Experimental results

compound, source, refractive index
"Mg2SiO4 (Pnma, at 589 nm, greatest principal value)", experimental, 1.67
"KHSO4 (Pbca, at 589 nm, middle principal value)", experimental, 1.46
"MgSO11H14 (P212121, powder, at 589 nm, middle principal value)", experimental, 1.453
"ZnN2H6Cl2 (Imma, powder, at 589 nm, middle principal value)", experimental, 1.618
"KBSi2O6 (P212121, at 589 nm, middle principal value)", experimental, 1.563
"AlH2PbO2F3 (P-1, at 589 nm, least principal value)", experimental, 1.629
"Ag3SbS3 (R3c, at 671 nm, in the basal plane)", experimental, 3.084
"Tl2ZnS2O14H12 (P21/c, powder, at 589 nm, middle principal value)", experimental, 1.61